Hafnium trialuminide (HfAl3) is metallic, so its bandgap is 0 eV.

How wide is the bandgap in NdHfO2N? It's approximately 3.4 eV.